Measured properties

[experimental] TiC0.6N0.4 (Fm-3m, 275 to 630 K): linear thermal expansion coefficient = 7.5 10⁻⁶/K
[experimental] Sr2PdO3 (Immm, powder, orthorhombic Sr2CuO3 type, 300 K): linear thermal expansion coefficient = 10 10⁻⁶/K
[experimental] IrSi (Pnma, powder, 298 to 1373 K): linear thermal expansion coefficient = 9.69 10⁻⁶/K
[experimental] BaMoO3 (Pm-3m, 298 to 873 K): linear thermal expansion coefficient = 9.47 10⁻⁶/K
[experimental] Li2Si2O5 (Ccc2, powder, along c, 298 to 673 K): linear thermal expansion coefficient = 8.3 10⁻⁶/K
[experimental] Zr4CoNi (I4/mcm, along c, 303 to 573 K): linear thermal expansion coefficient = 1.4 10⁻⁶/K
[experimental] Y2O3 (Ia-3, 273 to 1673 K): linear thermal expansion coefficient = 8.2 10⁻⁶/K
[experimental] Fe2N0.636C0.204 (P-31m, along c, 295 to 573 K): linear thermal expansion coefficient = 18.7 10⁻⁶/K